Table 5. Energy gap of some solids
Material	E_g (eV)
BiCuSeO	0.8
Cu2CeSe3	0.22
TlSbP2Se6	1.68
Cu3PSe4	1.35
Ag2BaSiSe4	1.83
NdSe	0
EuCu2SnSe4	1.55
Pb4SeBr6	1.6
MgSe	4.05
Ho4O4Se3	1.34